- LiAlH4 (P21/c): formation enthalpy (experimental) -119 kJ/mol
- EuPO4 (P21/c, powder, 298 K): formation enthalpy (experimental) -1870 kJ/mol
- Dy2Sn2O7 (Fd-3m): formation enthalpy (experimental) -3072 kJ/mol
- SnS2 (P-3m1, 298 K): formation enthalpy (experimental) -150 kJ/mol